GeS0.39Se0.61 is known to have a forbidden gap of approximately 1.33 eV.

For BaGa4Se7, E_g = 2.64 eV.

E_g(Tl2CdGeSe4) = 1.71 eV.

With a forbidden gap of 1.48 eV, MnCu2GeSe4 is a semiconductor.